SmMo6S8 has no forbidden gap: it is a metal. Consider MoWS4, which has a forbidden gap of around 1.4 eV. Li2BaSnS4 ($E_g$ = 3.07 eV) is a wide-gap material. Platinum(IV) sulfide is a semiconductor whose forbidden gap is approximately 0.95 eV.